ZrAl has no gap: it is a metal.

What is the gap of Al₅C₃N? It is around 2.2 eV.

Calcium thioaluminate is a wide-gap material with a gap of about 4.63 eV.

CeAuAl₃ is a metal ($E_g$ = 0 eV).

For AlPt, the gap is zero.

Consider lithium aluminum selenide (LiAlSe₂), which has a gap of around 3.6 eV.

Lithium aluminum nitride exhibits a gap of approximately 4.4 eV.

Vanadium trialuminide is a metal ($E_g$ = 0 eV).

URuAl has no gap: it is a metal.

Copper aluminium ditelluride is a semiconductor with a gap of 2.06 eV.